The bandgap is 1.57 eV for BaCu2Ge0.3Sn0.7Se4 and 1.86 eV for TlGaSn2Se6.